The bandgap in CrTaO4 amounts to 2.82 eV. For YTiO3, Eg = 1.0 eV.